The band gap is 0.1 eV for BiBr0.5I0.5, 1.43 eV for Cs2SnI3Br3, 2.13 eV for indium monobromide (InBr) and 1.71 eV for Cs2Sn2IBr5.